The bandgap is 1.65 eV in titanium(III) oxybromide (TiOBr), against 0.62 eV in bismuth telluride bromide (BiTeBr). What is the bandgap of Cs₂AgTlBr₆? It is 0.95 eV. Pb₇S₂Br₁₀ is known to have a bandgap of about 2.0 eV. How wide is the bandgap in Zn₂NBr? It's approximately 3.28 eV. CuAlBr₃Cl exhibits a bandgap of 4.39 eV.